The bandgap is 3.1 eV for La3Ge2S8I and 4.91 eV for RbH.